Table 8. Bandgap of some solids
Material	Eg (eV)
AgIn₅Te₈ (alloy)	0.99
Al0.66In1.34Se3	2.2